Experimental results

composition, source, quadrupole coupling [MHz]
"LaNbO4 (C2/c, for ¹³⁹La, by nuclear magnetic resonance, on a powder, for La)", experimental, 36
"MgSO4 (Cmcm, for ³³S, by solid-state NMR, for S)", experimental, 2.14
"TiAl3 (I4/mmm, for ⁴⁹Ti, at room temperature, by nuclear magnetic resonance, for Ti)", experimental, 14.39
"InBr (Cmcm, for ¹¹⁵In, at room temperature, by solid-state NMR, on a powder, for In)", experimental, 67
"Cs2CrO4 (Pnma, for ⁵³Cr, at 295 K, by nuclear magnetic resonance, for Cr)", experimental, 1.23
"BaCrO4 (Pnma, for ⁵³Cr, at room temperature, by nuclear magnetic resonance, on a powder, for Cr)", experimental, 4.9
"BaSnO3 (Pm-3m, for ¹⁷O, by nuclear magnetic resonance, for O)", experimental, 6.1
"Zr (P63/mmc, for ⁹¹Zr, at 4.2 K, by nuclear magnetic resonance, on a polycrystal, for Zr)", experimental, 18.7
"Al2O3 (C2/m, for ²⁷Al at the tetrahedral site, the larger of two, by nuclear magnetic resonance, on a mixture with corundum, for Al)", experimental, 6.4